Experimental results

composition	linear thermal expansion coefficient (measured) [10⁻⁶/K]
Bi2O3 (P21/c, powder, 295 to 1003 K)	11
Mg3.2SbBi0.996Se0.004 (P-3m1, 300 to 700 K)	22.7
Zr2Ni (I4/mcm, powder, along c, 303 to 573 K)	17
Ca4YB3O10 (Cm, along c, 298 to 773 K)	10.43
K0.983Na0.017AlSiO4 (P63, Na-poor kalsilite, 298 to 1170 K)	11.4
V2AsC (P63/mmc, powder, along c, 298 to 1073 K)	14
LiGaTe2 (I-42d, powder, chalcopyrite, along c, 303 to 563 K)	-8.6
MgTi2O5 (Cmcm, powder, pseudobrookite, along b, 298 to 873 K)	10.94
YCrO3 (Pnma, ceramic, orthorhombic perovskite (GdFeO3 type), (Pnma setting, along a, 300 to 900 K)	3.06
La1.6Ba0.4NiO4.016 (I4/mmm, 303 to 1273 K)	13.8
InI (Cmcm, along c, 295 K)	72
Al2SiO5 (Pnnm, powder, along c, 300 to 1273 K)	2.8
Ca3TaAl3(SiO7)2 (P321, along c, 295 to 1473 K)	9.15
BN (P63/mmc, hexagonal layered (h-BN), in the basal plane, 300 K)	-2.72
TiPbO3 (P4mm, 298 to 763 K)	-6.63
SrBPO5 (P3221, along c, 323 to 573 K)	7.81